| Compound | E_g (eV) |
|---|---|
| KZrCuSe₃ | 0.9 |
| KSmGeSe₄ | 2.2 |
| potassium bromide | 7.4 |
| K₃Ta₃Si₂O₁₃ | 4.1 |
| KBiFe₂O₅ | 1.6 |
| chlorate of potash (KClO₃) | 8.0 |
| K₄Hf₃Se₁₄ | 2.02 |
| K₂HgSnSe₄ | 2.01 |
| K₆Sb₁₂O₁₈(SbS₃)₂ | 2.25 |
| K₂Cu₂Sn₂Se₆ | 1.04 |